The band gap of Mn2Ga2S5 is about 1.58 eV. NaBa4Ge3S10Cl has a band gap of about 3.49 eV. For NaAsS2, $E_g$ = 2.23 eV. For Rb2Gd4Cu4S9, $E_g$ = 1.94 eV. How wide is the band gap in EuCu2SiS4? It's 2.36 eV. What is the band gap of MnTa4S8? It has none, as it is a metal.